Bandgap
- Hg3Li: 0 eV
- Li2In2GeSe6: 2.3 eV
- LiSi2N3: 6.4 eV
- LiFeP2O7: 2.58 eV
- Li0.2Na0.8AsSe2: 1.57 eV
- LiInTe2: 1.5 eV